PrOs₄Sb₁₂ is metallic, so its band gap is 0 eV.

The valence and conduction bands of Cs(SbS₂)₂ are separated by about 2.05 eV.

InSb₂Se₄Br is a semiconductor. Its band gap is 1.35 eV.

Ca₅In₂Sb₆ has a 0.64 eV band gap.

The accepted value for the band gap of magnesium antimonide (Mg₃Sb₂) is about 0.82 eV.

Antimony arsenide (SbAs) is a metal (Eg = 0 eV).